For Tl2Sn(AsS3)2, E_g = 1.68 eV.

What is the band gap of Bi6Tl3? It has none, as it is a metal.

Tl2Sn2S5 (E_g = 1.17 eV) is a semiconductor.

What is the band gap of TlNi2S2? It has none, as it is a metal.